Al₂Te₃ is known to have a forbidden gap of around 2.5 eV.

For Cd0.9766Zn0.0234Te, the forbidden gap is 1.51 eV.

TlFeTe₂ has a wider forbidden gap (0.42 eV) than Bi₂Te₂S (0.22 eV).